Some typical values of the energy gap are 0 eV for MgCu2, 1.4 eV for NaZrCuS3, 2.75 eV for copper tantalum sulfide and 0 eV for UAuCu4.